Pb3Nb4O13
Band gap: 2.95 eV

CsPb2Cl5
Band gap: 4.27 eV

Pb0.8Sn0.2Te
Band gap: 0.2 eV

RbPb2Br4I
Band gap: 2.94 eV

Bi2Pb
Band gap: 0 eV

PbBiO2Br
Band gap: 2.47 eV

Ta3PbS6
Band gap: 0 eV

Pb0.91Ge0.09Se
Band gap: 0.28 eV

Pb3O4
Band gap: 2.14 eV

Zr3Pb
Band gap: 0 eV